| Compound | E_g (eV) |
|---|---|
| LaSe | 0 |
| BaPd(SeO3)2 | 2.15 |
| SnZrSe3 | 1.07 |
| Hf0.3Ti0.7Se2 | 0.1 |
| LiGaGe2Se6 | 2.64 |
| TiSe2 | 0.08 |